Reported measurements

According to lab measurements, La2PdGe6 (Cmce, polycrystal) has a unit cell of a = 8.43 Å, b = 8.22 Å, c = 22.19 Å.

In the laboratory, Bi2Se3 (R-3m, rhombohedral, quintuple-layer structure, hexagonal setting) shows a unit cell of a = 4.13 Å, c = 28.63 Å.